Cu2PbO2 is known to have a bandgap of 1.7 eV.

For Pb2Ge(SeO3)4, the bandgap is about 4.1 eV.

The bandgap in Te2P2O9 amounts to around 4.3 eV.

The valence and conduction bands of LaTaON2 are separated by approximately 2.0 eV.